Measurements on KIO3 (P1) yield a unit cell of a = 7.744 Å, b = 7.718 Å, c = 7.733 Å. Measurements on NbN (Fm-3m) yield a unit cell of a = 4.379 Å, 10.50 Å³ per atom. By experiment, one obtains for SrTh2Se5 (P21/c, 113 K) a unit cell of 26.64 Å³ per atom. Measurements on K3NaNp4H4S4O26 (C2/c, 293 K) yield a unit cell of 13.79 Å³ per atom. By experiment, one obtains for Ba2ScUO6 (Fm-3m) a unit cell of a = 8.49 Å. By experiment, one obtains for ErCrO4 (I41/amd) a unit cell of a = 7.062 Å, c = 6.201 Å, 12.89 Å³ per atom. By experiment, one obtains for KAuF4 (I4/mcm) a unit cell of a = 5.99 Å, c = 11.38 Å, 17.01 Å³ per atom. By experiment, one obtains for Pd0.83Sn0.17 (Fm-3m) a unit cell of a = 3.941 Å. By experiment, one obtains for LaMnO3 (Pnma) a unit cell of a = 5.679 Å, b = 7.703 Å, c = 5.541 Å, 12.12 Å³ per atom. By experiment, one obtains for MoP2O7 (Pa-3) a unit cell of a = 7.944 Å, 12.53 Å³ per atom. By experiment, one obtains for La3AlN (Pm-3m, powder) a unit cell of a = 5.095 Å. Measurements on BaB2F8 (C2/m, 200 K) yield a unit cell of 12.61 Å³ per atom.